Some typical values of the band gap are 4.3 eV for Eu2O3 and 1.26 eV for Eu4O4Se3.